Bandgap
- LaAgSb2: 0 eV
- Cs2AgTlBr6: 0.95 eV
- AgF: 2.8 eV
- Ag2Mo2O7: 2.63 eV